Experimental results

- NaCl (Fm-3m, 300 K): Volume thermal expansion coefficient of NaCl at 300 K and zero pressure, the reference point of a series in which it falls with hydrostatic pressure: value (measured) 1.1752 1e-4 1/K